GdFe₂BiO₆ is a semiconductor whose bandgap is 1.8 eV. YTaO₄ is an insulator. Its bandgap is 5.1 eV.